Ag2SrSiS4 has an energy gap of around 2.08 eV.

It takes 0.87 eV to lift an electron across the energy gap of Ca3SiO.